| Crystal | Energy gap (eV) |
|---|---|
| potassium fluoride | 10.8 |
| K2ZnTe2 | 3.0 |